| Compound | Energy gap (eV) |
|---|---|
| Cs4HgSe4HO0.5 | 1.7 |
| CsSnBr2.01Cl0.99 | 2.1 |
| CsSnBr2Cl | 2.1 |
| Cs2KBiCl6 | 3.35 |
| CsBa2Nb3O10 | 3.25 |
| Cs2SnCl2.68Br3.32 | 3.55 |